{"formula": "Zr2Ni (I4/mcm, calorimetric)", "source": "experimental", "Debye temperature [K]": 221}
{"formula": "B4C (R-3m, polycrystal, elastic)", "source": "experimental", "Debye temperature [K]": 1480}
{"formula": "KI (Fm-3m, elastic)", "source": "experimental", "Debye temperature [K]": 129}
{"formula": "BaFe2OSe2 (Pmmn, orthorhombic layered oxychalcogenide, calorimetric)", "source": "experimental", "Debye temperature [K]": 239.1}
{"formula": "Zr2Ni0.5Fe0.5 (I4/mcm, calorimetric)", "source": "experimental", "Debye temperature [K]": 232}
{"formula": "CaBi2 (Cmcm, orthorhombic ZrSi2 type, calorimetric)", "source": "experimental", "Debye temperature [K]": 157}
{"formula": "Gd2Zr2O7 (Fd-3m)", "source": "experimental", "Debye temperature [K]": 513}
{"formula": "SnAs (Fm-3m, calorimetric)", "source": "experimental", "Debye temperature [K]": 204}
{"formula": "YbPd2Pb (Fm-3m, calorimetric)", "source": "experimental", "Debye temperature [K]": 140}
{"formula": "Pr0.98Sb0.81Te1.21 (P4/nmm, calorimetric)", "source": "experimental", "Debye temperature [K]": 215}
{"formula": "Sr2ZnSb2 (P63/mmc, polycrystal, elastic)", "source": "experimental", "Debye temperature [K]": 227}
{"formula": "TiC (Fm-3m, elastic, 295 K)", "source": "experimental", "Debye temperature [K]": 935}
{"formula": "TiSe2 (P-3m1, powder, hexagonal layered, charge density wave state, calorimetric)", "source": "experimental", "Debye temperature [K]": 251}
{"formula": "LaRhIn5 (P4/mmm, calorimetric)", "source": "experimental", "Debye temperature [K]": 245}
{"formula": "ZrPd2Sn (I4/mmm, polycrystal, calorimetric)", "source": "experimental", "Debye temperature [K]": 197}
{"formula": "Cr2Ge2Te6 (R-3, layered rhombohedral, calorimetric)", "source": "experimental", "Debye temperature [K]": 198}
{"formula": "GaP (F-43m, from the low-temperature elastic constants, on a single crystal)", "source": "experimental", "Debye temperature [K]": 444}
{"formula": "LuTlCu4 (F-43m, calorimetric)", "source": "experimental", "Debye temperature [K]": 260}
{"formula": "Sc (P63/mmc)", "source": "experimental", "Debye temperature [K]": 360}
{"formula": "LuFe2Ge2 (I4/mmm, polycrystal, calorimetric)", "source": "experimental", "Debye temperature [K]": 267}
{"formula": "Al5Co2 (P63/mmc, calorimetric)", "source": "experimental", "Debye temperature [K]": 601}
{"formula": "Zr4Rh2O (Fd-3m, ceramic, cubic eta-carbide type, calorimetric)", "source": "experimental", "Debye temperature [K]": 230}
{"formula": "ZrSiO4 (I41/amd, elastic)", "source": "experimental", "Debye temperature [K]": 718}
{"formula": "Zr3Ir (I-42m, polycrystal, calorimetric)", "source": "experimental", "Debye temperature [K]": 190}
{"formula": "SrCo2As2 (I4/mmm, ThCr2Si2-type uncollapsed tetragonal, calorimetric)", "source": "experimental", "Debye temperature [K]": 322}
{"formula": "LaRhGe3 (I4mm, tetragonal BaNiSn3-type, calorimetric)", "source": "experimental", "Debye temperature [K]": 296}
{"formula": "Ta4Pd3Te16 (C2/m, calorimetric)", "source": "experimental", "Debye temperature [K]": 148.8}
{"formula": "LiFeO2 (Fm-3m, calorimetric)", "source": "experimental", "Debye temperature [K]": 592}
{"formula": "LaOs4As12 (Im-3, polycrystal, calorimetric)", "source": "experimental", "Debye temperature [K]": 360}
{"formula": "Bi2Te3 (R-3m, calorimetric)", "source": "experimental", "Debye temperature [K]": 162}
{"formula": "ZnSiAs2 (I-42d, calorimetric)", "source": "experimental", "Debye temperature [K]": 347}
{"formula": "Mo5Si1.5P1.5 (I4/mcm, tetragonal W5Si3 type, calorimetric)", "source": "experimental", "Debye temperature [K]": 314}